Band gap
- Ce₄Se₃O₄: 1.69 eV
- AgTlSe₂: 0.72 eV